According to lab measurements, Ba4NaB3N6 (Im-3m) has a unit cell of a = 7.917 Å, 17.72 Å³ per atom.
According to lab measurements, Rb2TiSi3O9 (P63/m) has a unit cell of a = 6.896 Å, c = 9.943 Å, 13.65 Å³ per atom.
In the laboratory, Ba0.831Sr0.169SO4 (Pnma, 300 K) shows a unit cell of a = 8.8 Å, b = 5.453 Å, c = 7.116 Å.
In the laboratory, Cs2HgCl4 (Pnma, 295 K) shows a unit cell of a = 9.814 Å, b = 7.602 Å, c = 13.42 Å, 35.76 Å³ per atom.
In the laboratory, C16H6F7NO2 (P-1, 100 K) shows a unit cell of 10.36 Å³ per atom.
In the laboratory, Fe0.5Zn0.5O (Fm-3m) shows a unit cell of a = 4.303 Å.
According to lab measurements, RbGaCl4 (Pnma, 293 K) has a unit cell of a = 11.17 Å, b = 7.088 Å, c = 9.3 Å, 30.68 Å³ per atom.
In the laboratory, La4PClO8 (P21/c, 293 K) shows a unit cell of 16.68 Å³ per atom.
According to lab measurements, Sr3Ir4Sn13 (I-43d, cubic I' phase (low temperature superstructure)) has a unit cell of a = 19.595 Å.
According to lab measurements, C11H7AuIN (P-1, 296 K) has a unit cell of 13.35 Å³ per atom.
According to lab measurements, Dy(MnAl2)4 (I4/mmm) has a unit cell of a = 8.854 Å, c = 5.099 Å.
According to lab measurements, SrBPO5 (P3121) has a unit cell of a = 6.849 Å, c = 6.816 Å, 11.54 Å³ per atom.
In the laboratory, H4C5SN (C2221, 120 K) shows a unit cell of a = 6.52 Å, b = 8.663 Å, c = 17.359 Å, 11.14 Å³ per atom.
In the laboratory, ThNi5 (P6/mmm) shows a unit cell of a = 4.926 Å, c = 3.985 Å, 13.96 Å³ per atom.
According to lab measurements, BaV2Cu3H2O10 (C2/m) has a unit cell of 11.64 Å³ per atom.
In the laboratory, Pb0.01Bi0.29Sb1.7Te3 (R-3m) shows a unit cell of a = 4.286 Å, c = 30.495 Å.
In the laboratory, RbVOF3 (Pbam, 93 K) shows a unit cell of a = 8.559 Å, b = 11.526 Å, c = 3.859 Å, 15.86 Å³ per atom.
According to lab measurements, C11H8IN3O (P-1, 173 K) has a unit cell of 11.25 Å³ per atom.
According to lab measurements, FeGe2 (I4/mcm, powder, 4.2 K) has a unit cell of a = 5.89 Å, c = 4.936 Å.
In the laboratory, TbH8C6N2O9 (C2/c, 293 K) shows a unit cell of 10.11 Å³ per atom.
In the laboratory, C8H8CdN4S2 (C2/c, 150 K) shows a unit cell of 12.18 Å³ per atom.
According to lab measurements, KSb (P21/c) has a unit cell of 37.95 Å³ per atom.
In the laboratory, LiAl (Fd-3m, 300 K) shows a unit cell of a = 6.369 Å.
In the laboratory, Pr2Fe2Se2O3 (I4/mmm, powder) shows a unit cell of a = 4.047 Å.
According to lab measurements, In1.94Fe0.06O3 (R-3c, nanostructure) has a unit cell of a = 5.48 Å, c = 14.5 Å.
In the laboratory, In0.64Ga0.36NO0.026C0.06 (P63mc, 45 nm) shows a unit cell of a = 3.409 Å.
According to lab measurements, Ba4Y2Cu6O13 (Pmmm) has a unit cell of a = 3.883 Å, b = 7.69 Å, c = 11.737 Å, 14.02 Å³ per atom.
In the laboratory, V0.9375Co0.0625 (Im-3m) shows a unit cell of a = 3.007 Å.
According to lab measurements, NaAlSi2O6 (C2/c, 213 K) has a unit cell of 10.04 Å³ per atom.
In the laboratory, V2P0.9S0.1C (P63/mmc, 293 K) shows a unit cell of a = 3.083 Å, c = 10.885 Å.
In the laboratory, Nd11Ni4In9 (Cmmm, polycrystal) shows a unit cell of c = 3.732 Å.
According to lab measurements, Pr2W2O9 (P21/c) has a unit cell of 12.95 Å³ per atom.